Table 1. Forbidden gap of some solids
Material	E_g (eV)
Ag₂HgSnS₄	1.38
Cs2SnCl2.35Br3.65	3.4
Sn₃O₄	2.9
Ag₂BaSnS₄	1.88
LiLa₃SnS₇	2.4
ZnSnO₃	3.5